Li2CoSn3S8
Band gap: 1.36 eV

SnSe0.9Te0.1
Band gap: 0.76 eV